| Material | Band gap (eV) |
|---|---|
| Tb₂O₃ | 3.8 |
| SrTb₂S₄ | 2.88 |
| Tb₄GaSbS₉ | 2.44 |
| TbMo₆Se₈ | 0 |
| Tb | 0 |
| PbTb₂Te₄ | 0.49 |
| TbCrO₃ | 3.27 |
| TbCo₉Si₄ | 0 |
| CsCdTbSe₃ | 2.67 |
| Tb₄O₄Se₃ | 1.38 |